| formula | unit cell, measured |
|---|---|
| Y1.662Lu0.226Yb0.112O3 (Ia-3) | a = 10.561 Å |
| Ba2FeSbS5 (Pnma, 293 K) | a = 12.128 Å, b = 8.852 Å, c = 8.917 Å, 26.59 Å³ per atom |
| Ba4Y2Fe2O11 (Pmc21) | a = 8.096 Å, b = 12.132 Å, c = 6.061 Å, 15.66 Å³ per atom |
| LiCHN4 (C2221) | a = 13.499 Å, b = 14.389 Å, c = 14.125 Å |